Mo (Im-3m, polycrystal, 295 K) by measurement -> Poisson's ratio 0.31
Ga6Te10Pb (P3121, polycrystal, 98% dense, 298 K) by measurement -> Poisson's ratio 0.22
Y2O3 (Ia-3, polycrystal, 99.99% dense) by measurement -> Poisson's ratio 0.3
K (Im-3m) by measurement -> Poisson's ratio 0.381
TiAl3 (I4/mmm) by measurement -> Poisson's ratio 0.196
SnGa6Te10 (P3221, polycrystal, 97% dense, 295 K) by measurement -> Poisson's ratio 0.22
PbGa6Te10 (P3221, polycrystal, 98% dense, 295 K) by measurement -> Poisson's ratio 0.22
Cr2O3 (R-3c) by measurement -> Poisson's ratio 0.266
Er (P63/mmc, polycrystal, 295 K) by measurement -> Poisson's ratio 0.237
B4C (R-3m, polycrystal) by measurement -> Poisson's ratio 0.1723
PbS (Fm-3m, 295 K) by measurement -> Poisson's ratio 0.27
SnGa6Te10 (P3121, polycrystal, 97% dense, 298 K) by measurement -> Poisson's ratio 0.22
LiH (Fm-3m, powder) by measurement -> Poisson's ratio 0.089
Cu (Fm-3m, 298 K) by measurement -> Poisson's ratio 0.35
HfN (Fm-3m) by measurement -> Poisson's ratio 0.28
Ag (Fm-3m, 293 K) by measurement -> Poisson's ratio 0.364
CaSO6H4 (C2/c, 295 K) by measurement -> Poisson's ratio 0.337
Cu2Ga0.05Ge0.95Se3 (Imm2, 295 K) by measurement -> Poisson's ratio 0.22
HfB2 (P6/mmm, polycrystal) by measurement -> Poisson's ratio 0.12
UN (Fm-3m, polycrystal, 92.2% dense) by measurement -> Poisson's ratio 0.256
NbC0.87 (Fm-3m, 298 K) by measurement -> Poisson's ratio 0.226
RbI (Fm-3m) by measurement -> Poisson's ratio 0.303
Si (Fd-3m) by measurement -> Poisson's ratio 0.223
RbBr (Fm-3m) by measurement -> Poisson's ratio 0.298